For CsCe2CuSe4, $E_g$ = 1.55 eV.

For Cs2SnCl2.35Br3.65, the bandgap is about 3.4 eV.

Cesium tellurium iodide exhibits a bandgap of 1.5 eV.

Cs2CdGe3Se8 ($E_g$ = 2.49 eV) is a semiconductor.